E_g(LiNb0.94Ta0.06O3) = 3.87 eV.

BiOBr0.875I0.125 is a semiconductor whose energy gap is 2.0 eV.

Ba3SiO is a semiconductor with an energy gap of 0.62 eV.

Sr2MoO4 is metallic, so its energy gap is 0 eV.

The accepted value for the energy gap of Fe10Ti10O35 is around 2.5 eV.

The accepted value for the energy gap of yttrium phosphate is 8.1 eV.

Take the energy gap of lanthanum niobate to be 4.35 eV.

Lanthanum oxide bromide is characterized by an energy gap of about 5.35 eV.

LaNb3O9 is a wide-gap material. Its energy gap is approximately 3.22 eV.

Diniobium pentoxide (Nb2O5) is characterized by an energy gap of 3.4 eV.